The conduction band of LaErS3 lies 1.6 eV above its valence band. LaTmS3 is a semiconductor. Its band gap is around 1.6 eV.